Laboratory data

[measured] LiYF4 (I41/a): Ce3+ Stokes shift = 0.19 eV